(Al0.17Ga0.83)2O3
Band gap: 4.98 eV

sodium beta-alumina
Band gap: 6.0 eV

vanadium trialuminide (VAl₃)
Band gap: 0 eV

Ti₄AlN₃
Band gap: 0 eV